Forbidden gap
- CuZn: 0 eV
- Na6ZnSe4: 3.0 eV
- ZnPS3: 3.4 eV
- zinc monoxide: 3.35 eV